{"formula": "HfPd2Al (Fm-3m, cubic Heusler, 293 to 723 K)", "source": "measured", "linear thermal expansion coefficient [10⁻⁶/K]": 14}